BaTeH2(OF2)2's band gap is 5.9 eV. Eg(K3GeS3(OH)(H2O)) = 3.7 eV. (NH4)2PtI6 is known to have a band gap of about 1.36 eV. Ge5Ir3La2 is a metal, with no band gap.